Values from experiment

## Tm2Mn2O7 (Fd-3m, powder)
Measured results
highest zone-centre phonon: 597 cm⁻¹

## NbAs2 (C2/m, monoclinic, 10 K)
Measured results
highest zone-centre phonon: 300 cm⁻¹

## SrMnO3 (Pm-3m, film, perovskite, 300 K)
Measured results
highest zone-centre phonon: 497 cm⁻¹

## Hg0.72Cd0.28Te (F-43m, 300 K)
Measured results
highest zone-centre phonon: 155.7 cm⁻¹